Measured properties

When BaCu4S3 (Cmcm, film) is measured, the unit cell is a = 4.053 Å, b = 13.848 Å, c = 10.377 Å.